Another example is Zn0.07Ga0.93N0.93O0.07, with a bandgap of around 2.89 eV.

Ba0.5Sr0.5Nb2O6 and Sn₃PO₅F have bandgaps of 3.4 and 3.62 eV, respectively.

$E_g$(SrGeO₃ (Pm-3m)) = 2.7 eV.

The bandgap in KTiAsO₅ amounts to around 3.29 eV.

Another example is sodium stannate, with a bandgap of 4.2 eV.